Reported measurements

compound, source, value [Mn fraction x in MnxNi1-xF2]
"MnF2 (P42/mnm, film, 30 nm): Approximate Mn fraction x above which Ni-substituted MnF2 (MnxNi1-xF2) keeps the uniaxial c-axis antiferromagnetic order of pure MnF2, that is, up to about 20% Ni on the Mn sites; with more Ni (x = 0.7 and 0.6) the antiferromagnetic order is oblique, tilted away from c", lab-measured, 0.8